The band gap of Ga is 0 eV, as it is metallic.

Another example is ZnGeGaN3, with a band gap of 3.03 eV.

For In0.99Ga0.01As, Eg = 0.41 eV.

BaGa2GeS6 is a wide-gap material. Its band gap is 3.26 eV.